Band gap
- beryllium aluminum oxide: 9.0 eV
- manganese aluminium boride (Mn₂AlB₂): 0 eV